Measured properties

Experiment gives CaMgSi2O6 (C2/c) a unit cell of 11.0 Å³ per atom.

Experiments find that Sr2MnRuO6 (I4/mcm, 290 K) has a unit cell of a = 5.46 Å, c = 7.92 Å.

Experiments find that Ni2Mn1.32In0.68 (Fm-3m, cubic L2_1 Heusler, 300 K) has a unit cell of a = 6.01 Å.

Experiments find that C12H32N2O9 (C2, 120 K) has a unit cell of a = 10.07 Å, b = 7.39 Å, c = 12.19 Å.

Experiments find that C11H7N5 (Cc, 180 K) has a unit cell of 10.5 Å³ per atom.

Experiments find that Li0.08Ni0.92O (Fm-3m) has a unit cell of a = 4.17 Å.

Experiment gives Pb2CrO5 (C2/m) a unit cell of a = 14 Å, b = 5.67 Å, c = 7.14 Å.

Experiment gives Eu3Ir4Ge4 (I-43m) a unit cell of a = 7.66 Å.

Experiment gives NdB2C2 (P4/mbm, polycrystal) a unit cell of c = 3.79 Å.

Experiments find that InSb (F-43m, powder) has a unit cell of a = 6.48 Å.

Experiments find that Co3(SeO3)3H2O (P-1, powder, triclinic selenite hydrate, 2 K) has a unit cell of a = 8.09 Å, b = 8.22 Å, c = 8.54 Å.

Experiments find that BaSi2 (P-3m1, polycrystal) has a unit cell of a = 4.07 Å, c = 5.35 Å.

Experiments find that Nb3FeS6 (P6322) has a unit cell of a = 5.76 Å, c = 12.2 Å, 17.5 Å³ per atom.

Experiment gives Sr2P3Pd3 (Pmmm) a unit cell of a = 4.2 Å, b = 4.21 Å, c = 34.23 Å, 18.9 Å³ per atom.

Experiments find that CaSeO4 (I41/a) has a unit cell of a = 5.05 Å, c = 11.68 Å.

Experiment gives YNi4B (P6/mmm) a unit cell of c = 6.94 Å.